What is the energy gap of Y₅Ge₃? It has none, as it is a metal.

What is the energy gap of CeCu₂Ge₂? It has none, as it is a metal.

The energy gap of Cu2CdGeS3.2Se0.8 is around 1.88 eV.

Ge0.914Sn0.086 has an energy gap of approximately 0.59 eV.